| Crystal | Bandgap (eV) |
|---|---|
| ZrO2 | 5.8 |
| KY(WO4)2 | 4.3 |
| ThSeO | 1.65 |
| Eu2O3 | 4.3 |
| Dy2Mo2O7 | 0.17 |
| Ti0.9688V0.0312O2 | 3.22 |
| Gd2InSbO7 | 2.9 |
| Sm4Se3O4 | 1.9 |
| La5Cu6O4S7 | 2.0 |
| NiAl2O4 | 3.34 |